Table 6. Band gap of some solids
Material	$E_g$ (eV)
GaNb4Se8	0.12
Fe0.17ZrSe2	0.43
Na4SnSe4	2.17
LaSeF (P4/nmm)	2.2